Laboratory data

| formula | value [K], lab-measured |
|---|---|
| SrCuO2 (Cmcm): Glassy spin-freezing temperature, in the zero-frequency limit, of the quasi-long-range antiferromagnetic state in SrCuO2 with nominally 1% of Cu replaced by Co | 5.2 |